Values from experiment

formula, source, value [1e-4 /kbar]
"CdS (P63mc): Volume compressibility -(1/V)dV/dP of wurtzite CdS over 0 to 23 kbar at room temperature; positive means the volume shrinks with pressure (18.3e-4 per kbar, or 1.83% per GPa)", lab-measured, 18.3